Experimental results

| formula | Néel temperature [K], measured |
|---|---|
| Mn4Nb2O9 (P-3c1, by magnetometry, on a single crystal) | 108.4 |
| CeZn (Pm-3m) | 30 |
| MnMoO4 (C2/m) | 10.7 |
| NdTiGe (P4/nmm, of the Nd moments, by magnetic susceptibility, for Nd) | 150 |
| Mn3N2 (I4/mmm) | 927 |
| K2Ni2(SO4)3 (P213, roughly, by magnetic susceptibility, on a single crystal) | 1.1 |
| KFeSe2 (C2/c) | 310 |
| K2V3O8 (P4bm) | 4 |
| RbMoOPO4Cl (P4/nmm, by heat capacity, on a single crystal) | 7.8 |
| K2MnSe2 (Ibam, give or take 2, by neutron diffraction, on a powder) | 18 |
| ClMnS2Sb (Pnma, by heat capacity) | 35 |
| Ba2MnMoO6 (Fm-3m, of the Mn moments, though 7.9 K by muon spin relaxation, by neutron diffraction, on a powder, for Mn) | 9.37 |
| Ge5Ni3Pr2 (Ibam, of the Pr moments, for Pr) | 8.5 |
| Mo3Si4Tb2 (P21/c, of the Tb moments, from the magnetic susceptibility, on a polycrystal, for Tb) | 19 |
| BaCoF4 (Cmc21, on a single crystal) | 69.6 |
| Fe4O5 (Cmcm, roughly) | 320 |